Zn0.12Mn0.88Ga2Se4 is a semiconductor whose band gap is about 2.65 eV. The conduction band of HgEuGeSe4 lies about 1.97 eV above its valence band. Ag0.5Ga0.5Ge0.5Se2 has a wider band gap (1.86 eV) than Cu3SbSe4 (0.31 eV). The valence and conduction bands of SnS1.2Se0.8 are separated by around 1.71 eV. Pb0.83Sn0.17Se is a narrow-gap material with a band gap of 0.11 eV.